Take the bandgap of NaSnAs to be around 0.65 eV. CaAs3 is characterized by a bandgap of approximately 0.17 eV. Li0.2Na0.8AsSe2 possesses a bandgap of 1.57 eV. V3As is a metallic conductor, and has no bandgap.